Consider LiGa0.55In0.45Te2, which has a band gap of approximately 1.84 eV.

The band gap in Li₃InP₂ amounts to 1.99 eV.

InGaZn₉O₁₂ (Eg = 3.02 eV) is a wide-gap material.

Silver indium telluride (AgInTe₂) is a semiconductor with a band gap of 0.96 eV.

Ba₂YInSe₅ (Eg = 2.31 eV) is a semiconductor.

LaInPt is metallic, so its band gap is 0 eV.

The conduction band of InCuSeS lies about 1.2 eV above its valence band.

For hafnium indium carbide, the band gap is zero.

What is the band gap of diindium tritelluride (In₂Te₃)? It is 1.0 eV.

Silver indium diselenide (AgInSe₂)'s band gap is around 1.23 eV.